Ag₃Sb
Band gap: 0 eV

Ag₂Te
Band gap: 0.06 eV

Pb₁₀Ag₃Sb₁₁S₂₈
Band gap: 1.39 eV

AgAsSe₂
Band gap: 0.9 eV